Some typical values of the bandgap are 3.68 eV for Zn₃Pb₃TeV₂O₁₄, 4.32 eV for K₂Pb₃C₃O₉F₂, 3.67 eV for Pb₂NbO₂(SeO₃)₂Cl, 3.17 eV for PbSeO₃, 1.26 eV for La₂PbSe₄, 0.41 eV for PbS, 0 eV for LaPb₃, 2.14 eV for Pb₃O₄, 0.31 eV for PbTe and 2.95 eV for Pb₃Nb₄O₁₃.